The accepted value for the energy gap of BaSe₃ is 1.6 eV.

Ga₂Se₃ (sphalerite) is a semiconductor. Its energy gap is approximately 1.98 eV.

Cd₄GeSe₆'s energy gap is 1.77 eV.

NbSe₂ is a metal (Eg = 0 eV).